Table 3. Energy gap of some solids
Material	E_g (eV)
In0.14Ga0.86Sb	0.55
NaSb	0.82
Ba2Mn2Sb2O	0.59
CaFe4Sb12	0
Sb2PbO6	3.54
KV3Sb5	0
LaRu4Sb12	0
Na(FeSb3)4	0
CeSbSe2O	0.6
Ca2Sb2O2S3	2.36